Bandgap
- krypton (Kr): 11.61 eV
- La(FeP)2: 0 eV
- LaTmS3: 1.6 eV
- lanthanum sesquiselenide: 2.3 eV
- Ba2La2Zn(WO6)2: 3.75 eV
- lanthanum trihydride: 1.87 eV
- CsLa2Ti2NbO10: 3.85 eV
- AgLa3GeS7: 2.5 eV
- LaIn3: 0 eV
- LiLa3GeS7: 3.02 eV